Experimental results

When Lu2Se3 (Fddd) is measured, the unit cell is b = 11.251 Å. Researchers measured C12H6FeO4 (C2/c, 150 K) and found that its unit cell is 12.14 Å³ per atom. Researchers measured CsLa2Ag3Te5 (Cmcm, 295 K) and found that its unit cell is a = 4.662 Å, b = 16.21 Å, c = 19 Å. When Cs3Sc2Cl9 (R-3c) is measured, the unit cell is a = 12.715 Å, c = 18.113 Å, 30.19 Å³ per atom. When C4H9NO2 (P-1, 150 K) is measured, the unit cell is 8.17 Å³ per atom. When Cu2CdSnSe4 (I-42m) is measured, the unit cell is a = 5.834 Å, c = 11.404 Å. Researchers measured V2O5 (Pmmn) and found that its unit cell is a = 3.545 Å, b = 11.498 Å, c = 4.345 Å, 12.65 Å³ per atom. When C6H6ON2 (P21/c, 90 K) is measured, the unit cell is 9.32 Å³ per atom. When C5H5NIBr (P21/c, 110 K) is measured, the unit cell is 14.37 Å³ per atom. Researchers measured Cs2MnO4 (Pnma) and found that its unit cell is a = 8.432 Å, b = 6.29 Å, c = 11.083 Å, 20.99 Å³ per atom. Researchers measured ScGa2Ni (Cmcm) and found that its unit cell is a = 4.037 Å, b = 9.552 Å, c = 6.467 Å, 15.59 Å³ per atom. Researchers measured TiH2 (Fm-3m, powder, 295 K) and found that its unit cell is a = 4.453 Å. When ScV0.8P0.2O4 (I41/amd) is measured, the unit cell is a = 6.741 Å, c = 6.066 Å. Researchers measured La3VPbO8 (Cmcm, 293 K) and found that its unit cell is a = 5.886 Å, b = 17.938 Å, c = 7.908 Å, 16.06 Å³ per atom. When Yb2AlSi2 (P4/mbm) is measured, the unit cell is a = 6.765 Å, c = 4.226 Å, 19.34 Å³ per atom. Researchers measured KCO2N5 (P21/c, 200 K) and found that its unit cell is 13.94 Å³ per atom. When NbB (Cmcm, polycrystal, 295 K) is measured, the unit cell is a = 3.296 Å, b = 8.722 Å, c = 3.165 Å. When Mg3(PO4)2 (P21/c) is measured, the unit cell is b = 8.236 Å. Researchers measured AmCl3 (P63/m) and found that its unit cell is a = 7.382 Å, c = 4.214 Å, 24.86 Å³ per atom. When La2Pd3Ge5 (Ibam, powder, U2Co3Si5-type orthorhombic) is measured, the unit cell is a = 10.186 Å, b = 12.223 Å, c = 6.182 Å. When Os2B3 (P63/mmc, powder) is measured, the unit cell is a = 2.915 Å, c = 12.921 Å. Researchers measured AgH5C4N2 (P21/c, 300 K) and found that its unit cell is 10.67 Å³ per atom. Researchers measured Ti3GaO (Cmcm) and found that its unit cell is a = 3.095 Å, b = 10.644 Å, c = 8.321 Å. When KGa3 (I-4m2) is measured, the unit cell is a = 6.278 Å, c = 14.799 Å, 24.30 Å³ per atom.